Experimental results

## BaTiO3 (P4mm)
Experimental results
elastic constant C44: 54 GPa

## MgAl2O4 (Fd-3m, 293 K)
Experimental results
elastic constant C44: 155 GPa

## Fe3Al (Fm-3m)
Experimental results
elastic constant C44: 138 GPa